Values from experiment

| composition | melting point [K], experimental |
|---|---|
| SO2 (Aea2) | 197.6 |
| ZnSe (P63mc) | 1793 |